[measured] P (Cmce, few layer, black phosphorus (orthorhombic, puckered layers)): uniaxial strain coefficient (not pressure), B2g, armchair tensile, magnitude of red-shift: value = 1.07 cm-1/%
[measured] C (P63/mmc, graphite): uniaxial tensile strain coefficient of the 2D2 component: value = -50.9 cm-1/%
[measured] C (P63/mmc, monolayer, graphene monolayer): G- shift per uniaxial strain (not pressure), transverse contraction set by substrate Poisson ratio 0.33: value = -31.7 cm-1/%
[measured] P (Cmce, film): Rise of the B2g Raman frequency of an ultrathin black phosphorus flake per 1% of in-plane biaxial compression, measured at 0.2% compressive strain (positive means the mode stiffens under compression): value = 15.3 cm-1/%
[measured] Te (P3121, film, trigonal, helical chains): E2 (upper E mode) blue-shift per % uniaxial compressive strain along c (strain, not pressure, coefficient; magnitude): value = 0.9 cm-1/%
[measured] C (P63/mmc, monolayer, monolayer graphene): 2D band shift per percent uniaxial tensile strain (not pressure), 633 nm excitation: value = -48.5 cm-1/%
[measured] P (Cmce, few layer, 10.4 nm, orthorhombic black phosphorus (A17), 300 K): uniaxial strain coefficient (not pressure) of second Ag mode, tensile strain near zigzag (flake 2): value = -1.1 cm-1/%
[measured] P (Cmce, few layer, 10.4 nm, orthorhombic black phosphorus (A17), 300 K): uniaxial strain coefficient (not pressure) of B2g mode, tensile strain near zigzag (flake 2): value = -2.3 cm-1/%
[measured] P (Cmce, film): Shift of the B2g Raman mode of an ultrathin black phosphorus flake per 1% of in-plane biaxial tension, measured at 0.2% tensile strain (negative means the mode softens under tension): value = -12.2 cm-1/%
[measured] C (P63/mmc, monolayer, monolayer graphene): G peak (E2g) shift per percent equibiaxial strain (strain, not pressure, coefficient): value = -62.3 cm-1/%
[measured] P (Cmce, few layer, orthorhombic black phosphorus): strain coefficient (not pressure) of B2g Raman mode, uniaxial tensile strain along zigzag: value = -3 cm-1/%